Band gap
- Hg3In2Te6: 0.72 eV
- AuIn5Te8: 0.77 eV
- TeO2: 3.8 eV
- AgBiTe2: 0.3 eV
- GaTe0.6Se0.4: 1.78 eV
- K2TeBr6: 2.17 eV